- K2SnCl6 (Fm-3m, powder, P21/n setting): Lattice constant b (unique axis) of monoclinic K2SnCl6 in the P21/n setting of P21/c (corresponds to cubic a divided by sqrt 2): value (experimental) 7.01 A
- MnTe (P63/mmc, powder, 350 K): Lattice constant a of paramagnetic MnTe at 350 K under 1 GPa hydrostatic pressure: 4.120 A, down from 4.148 A at ambient pressure and 350 K: value (experimental) 4.12 A